BiOI is a semiconductor with a band gap of 1.79 eV. Take the band gap of Tl6SeI4 to be around 1.86 eV. The band gap of Rb2PtI6 is 1.33 eV. Consider BaPd(IO3)4, which has a band gap of about 1.97 eV.